The band gap of FeNiSb6 is approximately 0.16 eV. How wide is the band gap in Ni0.5Zn0.5Fe2O4? It's 2.02 eV.